Reported measurements

formula & method & value [eV] \\
\hline
ZnCdS2 (F-43m, nanostructure, 295 K): Photon energy of the strongest room-temperature photoluminescence band, which the authors assign, following earlier literature, to an electron at a sulfur vacancy recombining with a hole at a sulfur interstitial (V_S to I_S), in 4.3 nm cubic Zn0.5Cd0.5S nanocrystals with an optical gap of 2.85 eV (an optical transition energy, not a formation energy) & experiment & 2.07 \\
Pt (Fm-3m): Formation energy of one Pt vacancy in platinum (positive: costs energy), from Jackson's 1965 quenching experiments & experiment & 1.51 \\
LaGaO3 (Pnma, powder): Approximate octahedral crystal-field splitting of the 3d levels of low-spin Co3+ substituting for Ga in LaGa1-xCoxO3 (x below 0.1); a d-level splitting of the dopant, not the host's band gap & experiment & 2 \\
Sb2Se3 (Pnma, film): Depth below the conduction band minimum of electron trap E2 in Se-poor Sb2Se3, assigned to the Se vacancy on the site the authors call Se3 (assignment by comparison with earlier DFT and DLTS; site coordination not stated) & experiment & 0.367 \\
Se (P21/c): Indirect band gap of trigonal Se (P3121 or P3221), the chain phase that monoclinic P21/c Se converts to; the gap itself, not a difference (lower of two quoted measurements) & experiment & 1.8 \\
CdTe (F-43m): Ionisation energy of the Fe deep donor on the Cd site in CdTe, Fe2+ (d6) to Fe3+ (d5), as the depth of the level below the conduction-band minimum & experiment & 1.45 \\
SiC (F-43m, 3-layer polytype): Energy of the (0/+) deep donor level (V4+/V5+) of vanadium substituting for Si in cubic 3C-SiC, measured upward from the valence-band maximum (E_V + 1.7 eV), for dilute vanadium & experiment & 1.7 \\
GaAs (F-43m): Activation energy Q for diffusion of sodium in n-type GaAs (2e17 cm-3), D = 1.22 exp(-Q/kT) cm2/s, below 637 degC; for the slower of two diffusion components, in which Na acts as an acceptor (positive Q: diffusion speeds up on heating) & experiment & 1.65 \\
GaN (F-43m, film): Direct band gap E0 of GaN in the wurtzite structure, exciton binding allowed for; zinc-blende GaN measured in the same study has 3.22 eV, so going from zinc blende to wurtzite widens the gap by 0.23 eV & experiment & 3.45 \\
Sn3N4 (Fd-3m, powder, 295 K): Optical band gap (absorption edge) of spinel Sn3N4 compressed to about 100 GPa, having opened continuously from 1.3 eV at ambient pressure. Measured with no pressure medium, so not strictly hydrostatic & experiment & 3 \\
SiC (F-43m, 6-layer polytype): Lowest indirect exciton gap of SiC in the hexagonal 6H polytype (P63mc, 33% hexagonality), up from 2.390 eV in zinc-blende 3C-SiC; the gap itself, not the difference & experiment & 3.023 \\
AlFe (Pm-3m): Binding enthalpy of a third Fe-sublattice vacancy to the complex of two vacancies and a trace In atom on an Al site in B2 FeAl (positive means attraction) & experiment & 0.15 \\
NiO (R-3m, film): Optical band gap of N-doped NiO grown at 100 °C, down from 3.53 eV in undoped NiO grown at room temperature; surface N is 2.71% by XPS, against 2.17% adsorbed on the undoped film & experiment & 3.45 \\
GaSe (R3m): Height above the valence band top of the shallower of two acceptor levels in Zn-doped GaSe (0.005 to 0.5 at.% Zn added to the melt), tied to the 1.63 eV emission at 77 K; the site of Zn and the polytype are not specified & experiment & 0.12 \\
HfS2 (P-3m1): Thermal activation energy of conduction in HfS2 with 0.16 at% Fe, read as the approximate depth of the donor level below the conduction band edge (0.463 eV in the undoped crystal) & experiment & 0.329 \\
GaCuS2 (I-42d, powder, 295 K): Height above the valence band maximum of the partly filled intermediate band made by Sn on 2-4% of the Ga sites of CuGaS2, from the extra sub-gap absorption peak (approximate) & experiment & 1.7 \\
LiInSe2 (Pna21, 10 K): Sum of two level depths, acceptor (above the valence band) plus donor (below the conduction band), tentatively assigned to the doubly charged Li-on-In antisite acceptor and the singly charged In-on-Li antisite donor; from a donor-acceptor pair emission at 1.98 eV lying below the 3.06 eV free exciton at 10 K & experiment & 1.08 \\
Co3Sn2S2 (R-3m, surface, (001) face, layered kagome structure, 4.5 K): magnitude of work function difference between S-terminated (Type-I) and Sn-terminated (Type-II) surfaces & experiment & 0.79 \\
ZnO (P63mc, 3 K): Photon energy (not a shift) at 3 K of the near-band-edge emission from excitons bound to hydrogen on an oxygen site (multicoordinated H in an oxygen vacancy, H_O) in ZnO, at trace hydrogen content & experiment & 3.3627 \\
Rb2AgBr3 (Pnma, powder, 295 K): Photon energy at the maximum of the broad room-temperature photoluminescence band below the gap, tentatively assigned (by comparison with calculation) to excitons bound to native Br vacancies, mainly on Br site 3 with a possible contribution from site 2. It is an emission energy, not a charge transition level; the excitation peak is at 284 nm and the vacancy concentration was not measured & experiment & 2.556 \\
Cu2O (Pn-3m, film): Work function (UPS) of a sputtered Cu2O film made n-type by 3.12% In, lower than the 4.85 eV of the undoped p-type film; the value is the doped film's work function, not the shift (basis of the percentage and surface cleaning not stated in the abstract) & experiment & 4.24 \\
InP (F-43m, 77 K): Band-gap bowing parameter b of InP(1-x)As(x) at 77 K, in the fit Eg = 1.407 - 1.073x + bx^2 eV, with x the As fraction, measured for x from 0 to 0.67. Positive means the gap lies below the straight line between InP and InAs & experiment & 0.089 \\
SiC (P63mc, 6-layer polytype): Depth of the vanadium acceptor level (V3+/V4+) below the conduction band edge in 6H-SiC (Ec minus level, positive is deeper in the gap) & experiment & 0.85 \\
Fe (Fm-3m): Dissolution energy of one interstitial H atom in fcc (gamma) iron, relative to the pure metal and half an H2 molecule (positive = endothermic) & experiment & 0.28 \\
GaN (P63mc, film, 5 K): Photoluminescence peak energy (absolute, not a shift) of a nonpolar (11-20) GaN/AlN superlattice with 1.5 nm GaN wells and 3.6 nm AlN barriers; above the bulk GaN gap, but lowered by carrier localisation in well-thickness fluctuations & experiment & 3.9 \\
AlFe3 (Fm-3m): Formation energy of one Fe vacancy in Fe3Al, from positron lifetimes; positive means that forming the vacancy costs energy; the experiment does not resolve the Fe sublattice, and the quoting authors assign it to the Fe site next to 4 Al and 4 Fe & experiment & 0.92 \\
SbSeI (Pnma, powder): Band-gap bowing parameter b of Sb1-xBixSeI (Bi replacing Sb, not Se; x = 0 to 1), defined by Eg = linear interpolation - b x(1-x); positive means the gap lies below the straight line between SbSeI and BiSeI & experiment & 0.6 \\
Al2O3 (R-3c): Photon energy of the broad, weak optical absorption band inside the gap of corundum due to aluminium vacancies with trapped holes (V-type centre) & experiment & 3 \\
ZnS (F-43m): Bowing parameter b of the direct band gap of ZnS(x)Se(1-x) alloys, defined by Eg(x) = linear average of the ZnS and ZnSe gaps - b x(1-x); positive b puts the gap below the linear average & experiment & 0.41 \\
InSe (P63/mmc, 3-layer polytype): Band gap of bulk InSe in the rhombohedral R3m phase (γ polytype, InSe-I) at ambient conditions; the gap itself, not a difference from the P63/mmc phase & experiment & 1.27 \\
RbCl (Fm-3m): Peak photon energy of the F band, the optical absorption inside the band gap from a neutral Cl vacancy (one trapped electron, ground to first excited state), in rock-salt RbCl at room temperature and one atmosphere & experiment & 1.98 \\
CdS (P63mc): Indirect band gap of rocksalt CdS, measured under pressure after the direct-gap wurtzite phase has transformed (rocksalt is stable above about 28 kbar; the gap is nearly constant up to 60 kbar). This is the gap itself, not a difference & experiment & 1.7 \\